P2PdO6 (Pmna) | measured | unit cell a = 12.472 Å, b = 4.571 Å, c = 4.233 Å, 13.41 Å³ per atom
SiO2 (Pnnm, 293 K) | measured | unit cell a = 7.412 Å, b = 14.075 Å, c = 18.681 Å, 18.04 Å³ per atom
ThSiAu (P-6m2) | measured | unit cell a = 4.26 Å, c = 4.164 Å, 21.81 Å³ per atom
C12H8Br2O (Ccc2, 293 K) | measured | unit cell a = 7.69 Å, b = 26.645 Å, c = 5.722 Å, 12.74 Å³ per atom